Table 3. Band gap of some solids
Material	E_g (eV)
C26H16	1.4
RbH	4.91
NiOOH	1.75
C16H24Cl4CuN2	2.53
NaH4C3N3O4	5.06
C14H10	3.9